Table 1. Forbidden gap of some solids
Material	Eg (eV)
HgIBr	2.7
CsPbBr0.3Cl2.7	2.86
K2PdBr4	1.82
AsSBr	2.5